Gap
- Li0.2Zn0.8Ge1.2Ga0.8N3: 3.16 eV
- Sr(ZnSb)2: 0.27 eV
- ZnCe6Si2S14: 1.8 eV
- ZnF2: 7.0 eV